{"formula": "MnGaPt (P63/mmc, 2 K)", "source": "experimental", "saturation moment per atom [μB]": 1.1}
{"formula": "EuSr2Bi2S4F4 (I4/mmm, polycrystal, 5 K)", "source": "experimental", "saturation moment per atom [μB]": 0.1346}
{"formula": "Co1.97Fe0.98Si1.05 (Fm-3m, 4.2 K)", "source": "experimental", "saturation moment per atom [μB]": 1.45}
{"formula": "Mn2CoGa (F-43m, polycrystal, 5 K)", "source": "experimental", "saturation moment per atom [μB]": 0.495}